NdOs4As12 is a metallic conductor, and has no band gap.

CsNdNb2O7 is known to have a band gap of around 3.64 eV.

What is the band gap of neodymium(III) oxide? It is about 4.6 eV.

The valence and conduction bands of NdNiO3 are separated by about 0.2 eV.